## BiClO (P4/nmm, nanostructure, 8.5 nm, UV-vis diffuse reflectance)
Experimental results
band gap: 3.34 eV

## Al2CdS4 (I-4, transmittance and reflectance, 85 K)
Experimental results
band gap: 3.94 eV

## BaTiO3 (P4mm, polycrystal, optical band gap)
Experimental results
band gap: 3.55 eV

## SmZnAsO (P4/nmm, optical)
Experimental results
band gap: 1.9 eV

## Ga1.5Fe0.5O3 (C2/m, film, optical transmission)
Experimental results
band gap: 2.78 eV

## Cu2HgI4 (I-42m, film, optical measurement)
Experimental results
band gap: 1.96 eV

## Al0.74Ga0.26As (F-43m, photoluminescence, 2 K)
Experimental results
band gap: 2.12 eV

## Li3CaMnN3 (R-3, powder, diffuse reflectance)
Experimental results
band gap: 1.19 eV

## EuTe (Fm-3m, optical absorption edge (4f to 5d), 1.8 K)
Experimental results
band gap: 2.25 eV

## GaAs0.56Sb0.44 (F-43m, photoluminescence peak, 296 K)
Experimental results
band gap: 0.84 eV

## BaCd2P2 (P-3m1, powder, photoluminescence)
Experimental results
band gap: 1.46 eV

## Ge0.946Sn0.054 (Fd-3m, diamond-type random alloy, photoluminescence, 20 K)
Experimental results
band gap: 0.61 eV